It takes 2.7 eV to lift an electron across the bandgap of Bi2MoO6.

Bi3Te is a metallic conductor, and has no bandgap.

Cs3Bi2I6Cl3 is known to have a bandgap of around 2.07 eV.

The conduction band of TmV2BiO8 lies 2.61 eV above its valence band.

Consider Cd2BiVO6, which has a bandgap of 2.78 eV.

For Bi3In5, the bandgap is zero.